Cd0.9432Zn0.0568Te is characterized by a bandgap of 1.55 eV.

Sr2ZnMoO6 has a 2.7 eV bandgap.

The conduction band of ZnI2 lies 4.75 eV above its valence band.

Eg(Zn4In2S7) = 2.79 eV.

ZnAg has a bandgap of 0 eV. It is a metal.

CuZn is a metal, with no bandgap.